Table 3. Band gap of some solids
Material	Eg (eV)
Li0.016Ni0.984O	3.85
NiAl₂O₄	3.34
HfO₂	5.8
La₂NiO₄	4.0
Pb₂VO₂(SeO₃)₂Cl	2.41
BaCoSO	1.3
Y₃Al₅O₁₂	6.5
Cu₂V₂O₇	2.2
Ba0.4Sr0.6Nb2O6	3.35
SrBi₂Ta₂O₉	4.0